Some typical values of the band gap are 3.9 eV for La3NbO7, 2.8 eV for tungsten(VI) dichloride dioxide, 4.0 eV for terbium tantalate (TbTaO4), 0.62 eV for trivanadium pentoxide, 1.38 eV for La2Mn2Se2O3 and 1.7 eV for Cu2PbO2.